What is the bandgap of CuNi(CN)4? It is around 2.7 eV. Ni3N is a metal (Eg = 0 eV). La2MnNiO6 has a 1.4 eV bandgap. U3Ni3Sb4 is known to have a bandgap of approximately 0.27 eV. CoNi2S4 is metallic, so its bandgap is 0 eV. What is the bandgap of Pt0.5Ni0.5? It has none, as it is a metal. The bandgap of Sr2Ni0.2Zn0.8TeO6 is 4.05 eV. TiNi2Sn is a metal (Eg = 0 eV). Ni(CN)2 is a semiconductor with a bandgap of 2.0 eV. NiTi is a metal, with no bandgap.